| Crystal | $E_g$ (eV) |
|---|---|
| Fe2Mo3O8 | 1.0 |
| FeAsSe | 0.6 |
| PrFeO3 | 1.99 |
| FeNiSb6 | 0.16 |
| LaFe4As12 | 0 |
| PtFe | 0 |